| Crystal | $E_g$ (eV) |
|---|---|
| Mo3Pt | 0 |
| KMo6S8 | 0 |
| dilead molybdate (Pb2MoO5) | 4.25 |
| molybdenum diphosphide (MoP2) | 0 |
| Gd2MoO6 | 3.28 |
| molybdenum nickel boride | 0 |
| Mo6Te6I2 | 0 |
| TlMo6Se8 | 0 |
| molybdenum digermanide (MoGe2) | 0 |
| vanadyl molybdate | 1.6 |